PbClF has a gap of about 5.2 eV.

What is the gap of Pb4SCl6? It is 2.5 eV.

It takes around 0.33 eV to lift an electron across the gap of PbS0.5Se0.5.

Take the gap of Pb0.97Sn0.03Se to be around 0.24 eV.